## CaCu3Ge4O12 (Im-3, by a Curie–Weiss fit, on a polycrystal)
Measured results
Curie-Weiss temperature: 14.2 K

## CsCrF4 (P-62m, from the magnetic susceptibility)
Measured results
Curie-Weiss temperature: -145 K

## EuS (Fm-3m)
Measured results
Curie-Weiss temperature: 19 K

## EuTiO3 (I4/mcm, from the inverse magnetic susceptibility, on a powder, for Eu)
Measured results
Curie-Weiss temperature: 3.4 K

## EuZn2P2 (P-3m1, in the basal plane, from the magnetic susceptibility, on a single crystal)
Measured results
Curie-Weiss temperature: 28.1 K

## U2RhIn8 (P4/mmm, along c, from a Curie–Weiss fit, on a single crystal)
Measured results
Curie-Weiss temperature: -240 K

## GdInO3 (P63cm, from a Curie–Weiss fit, on a powder)
Measured results
Curie-Weiss temperature: -7.41 K

## CePd2Ge2 (I4/mmm, along a, for a field along a, from the high-temperature magnetic susceptibility, on a single crystal)
Measured results
Curie-Weiss temperature: -47 K